Table 4. Band gap of some solids
Material	E_g (eV)
PrNi5	0
PrCu2Si2	0
Pr2O3	3.8
Pr3WO6Cl3	3.34
PrAg2In	0
PrMo6S8	0
PrO2	2.0
Pr2Ru2O7	0.25
Pt	0
Pt2SnU2	0